FeSi4P4
Band gap: 1.18 eV

Mg2Ge0.8Si0.2
Band gap: 0.71 eV

chromium disilicide
Band gap: 0.35 eV

Ba0.42Sr0.58Si2
Band gap: 1.17 eV

dimagnesium silicide (Mg2Si)
Band gap: 0.78 eV

tantalum disilicide
Band gap: 0 eV

platinum silicide
Band gap: 0 eV

Ce2Re3Si5
Band gap: 0 eV

Tl4SiS4
Band gap: 2.2 eV

LaPt3Si
Band gap: 0 eV